Laboratory data

In the laboratory, SrTiO3 (Pm-3m, corrected for trapping at vacancies by a simple model, at room temperature, by positron annihilation lifetime spectroscopy, on a Nb-doped single crystal) shows a positron lifetime of 149 ps.
According to lab measurements, C (Fd-3m, the shortest bulk lifetime measured) has a positron lifetime of 98 ps.